compound & method & unit cell \\
\hline
Rb7Mn12Sb12 (C2/m, 173 K) & experiment & 30.92 Å³ per atom \\
SrPd3P (I41md, powder, 293 K) & experiment & a = 8.806 Å, c = 19.223 Å \\
Lu2Te2S2O13 (P-1, 100 K) & experiment & 14.28 Å³ per atom \\
Ba2CdReO6 (Fm-3m, powder, 300 K) & experiment & a = 8.325 Å \\
Sn0.99B0.01O2 (P42/mnm, nanostructure) & experiment & a = 4.776 Å, c = 3.184 Å \\
Ca2Al2O5 (Ima2, powder) & experiment & a = 14.469 Å \\
NiNb2O6 (P42/mnm) & experiment & a = 4.71 Å \\
HPb3ClO3 (Pmc21) & experiment & a = 5.813 Å, b = 6.921 Å, c = 15.192 Å, 19.10 Å³ per atom \\
La2P3H3O9 (Pnma, 295 K) & experiment & a = 8.305 Å, b = 14.579 Å, c = 7.059 Å, 12.57 Å³ per atom \\
H7C2I3N2O2 (P21/c, 100 K) & experiment & 15.95 Å³ per atom \\
RuB2 (Pmmn) & experiment & c = 4.045 Å \\
Os (P63/mmc) & experiment & a = 2.734 Å, c = 4.32 Å \\